The accepted value for the band gap of thorium(IV) phosphide is 0.43 eV.

Boron subphosphide is known to have a band gap of 3.3 eV.

Yttrium orthophosphate's band gap is around 8.1 eV.

The valence and conduction bands of Ag7PbP3S12 are separated by 2.09 eV.

For UPS, the band gap is zero.

PdPAs is a narrow-gap material. Its band gap is 0.45 eV.